NbS₃ (P21/m) has a forbidden gap of 0.38 eV. Nb0.6Ru0.4 is metallic, so its forbidden gap is 0 eV. The valence and conduction bands of LiNb0.3Ta0.7O3 are separated by 4.09 eV. Another example is Cs₂Nb₄O₁₁, with a forbidden gap of 3.7 eV. The forbidden gap in BaNbO₂N amounts to 1.7 eV. Nb₆Sn₅ has no forbidden gap: it is a metal.